The valence and conduction bands of CuSm3GeS7 are separated by 2.29 eV. Take the forbidden gap of Cu2SiS3 to be approximately 2.56 eV. PbGa2S4 is a semiconductor. Its forbidden gap is 2.38 eV. Ba2ThS6 ($E_g$ = 2.46 eV) is a semiconductor.